CsBaAsS4 (Eg = 2.91 eV) is a semiconductor. Cesium telluride (Cs2Te) is known to have a band gap of approximately 3.3 eV. How wide is the band gap in Cs2LiVO4? It's 3.7 eV. What is the band gap of cesium nickel trichloride? It is about 3.51 eV. The band gap of cesium antimony chloride (Cs3Sb2Cl9) is around 3.0 eV. Cs3Bi2I6Br3 has a band gap of 2.05 eV. The band gap of Cs3Bi0.96Sb1.04Br9 (2.47 eV) is narrower than that of Cs2SnCl2.35Br3.65 (3.4 eV). CsSn0.66Ge0.34Br3 exhibits a band gap of 1.9 eV. Cs2Nb4O11 possesses a band gap of 3.7 eV.